Table 4. Band gap of some solids
Material	Eg (eV)
AlFe	0
FePd₃	0
Cs₂FeP₂Se₆	2.02
copper iron tin sulfide	1.5
FeNiSb₆	0.16
iron sulfarsenide	0.78